The valence and conduction bands of FeSb2Te are separated by 0.27 eV.

For Fe2SiS4, the energy gap is 1.54 eV.